The energy gap of La₃GaS₅O is approximately 2.3 eV. $E_g$(stannic sulfide) = 2.2 eV. Ba2Hf0.96Zr1.04S6 ($E_g$ = 1.92 eV) is a semiconductor. Another example is CuInS0.4Se1.6, with an energy gap of 0.99 eV. Rb₂Hg₃Sn₂S₈ has a 2.4 eV energy gap. LiCu₃TiS₄ is characterized by an energy gap of 2.23 eV.